GaN (F-43m, film, photoluminescence, 13 K) by measurement -> band gap 3.26 eV
InN (P63mc, 10 K) by measurement -> band gap 0.71 eV
ZnO (P63mc, film) by measurement -> band gap 3.3 eV
GaSb (F-43m, zinc blende, low-temperature photoluminescence, 0 K) by measurement -> band gap 0.81 eV
In0.14Ga0.86Sb (F-43m) by measurement -> band gap 0.55 eV
ZnSnP2 (I-42d, chalcopyrite, photoelectrochemical measurement) by measurement -> band gap 1.64 eV
NbFeSb (F-43m, room-temperature FTIR reflectance) by measurement -> band gap 0.41 eV
Cu2WO4 (P1, powder, diffuse reflectance) by measurement -> band gap 1.97 eV
KCeSiS4 (P21, powder, diffuse reflectance) by measurement -> band gap 2.68 eV
BiSBr (Pnma, film, photothermal deflection spectroscopy) by measurement -> band gap 1.91 eV
Sb2Se1.8S1.2 (Pnma, optical absorption) by measurement -> band gap 1.29 eV
NiSb2O6 (P42/mnm, powder, tetragonal trirutile, UV-vis absorption) by measurement -> band gap 3.2 eV
CdS (P63mc, nanostructure, hexagonal (wurtzite), UV-visible absorption) by measurement -> band gap 2.38 eV
Ti0.8Zr0.2O2 (I41/amd, nanostructure, UV/vis spectroscopy) by measurement -> band gap 3.29 eV
Ge0.46Sn0.54S (Pnma, nanostructure, diffuse reflectance) by measurement -> band gap 1.32 eV
BaZr0.96Fe0.04O3 (Pm-3m, UV-vis diffuse reflectance) by measurement -> band gap 3.4 eV